CsHgYSe3 is known to have a band gap of 2.54 eV. CsInSnS4's band gap is 2.92 eV. Cs2Ag2SnS4 is a semiconductor whose band gap is 2.72 eV. Cs4Cd(BiCl6)2 is a wide-gap material whose band gap is approximately 3.2 eV. Cs2SnI3Br3 is a semiconductor whose band gap is about 1.43 eV. Another example is C4H19Cs19Hg7N4Se19, with a band gap of around 2.1 eV.